Measured properties

composition, source, unit cell
"K3SmAs2S8 (C2/c, 220 K)", measured, 27.5 Å³ per atom